Band gap
- MgTa2O6: 4.28 eV
- NbO2F: 3.2 eV
- SrGeOS2: 3.9 eV
- SmInO3: 4.12 eV